Energy gap
- CoTeO4: 2.42 eV
- PtBiTe: 0 eV
- Rh3Te4: 0 eV
- Cd0.9Zn0.1Te: 1.57 eV